Ca3PbN is a metal, with no bandgap.

Ca3Cu2O4Cl2 is characterized by a bandgap of 1.4 eV.

CaNi2As2 is a metallic conductor, and has no bandgap.

Ca3AlSb3 has a 0.65 eV bandgap.

Ca2.5Sr0.5Ti2O7 ($E_g$ = 3.9 eV) is a wide-gap material.

The valence and conduction bands of Ca2PbO4 are separated by around 2.94 eV.